Measured properties

compound, source, value [bohr]
"Fe (Fm-3m, film): Wigner-Seitz radius of ferromagnetic high-moment fcc-type Fe (2-4 monolayers on Cu(001)), larger than the 2.653 bohr of low-moment antiferromagnetic films on the same substrate", experimental, 2.705